Experimental results

Experiments find that CeRhSi3 (I4mm) has a Sommerfeld coefficient of 110 mJ/(mol K²). Experiments find that Sr2MoO4 (I4/mmm, below 10 K, by heat-pulse calorimetry, on a polycrystal) has a Sommerfeld coefficient of 12 mJ/(mol K²). Experiment gives FeGe (P213, at low temperatures, from the heat capacity, on single crystals) a Sommerfeld coefficient of 10.6 mJ/(mol K²). Experiment gives ScOs2 (P63/mmc, from the heat capacity, on a polycrystal) a Sommerfeld coefficient of 12.7 mJ/(mol K²).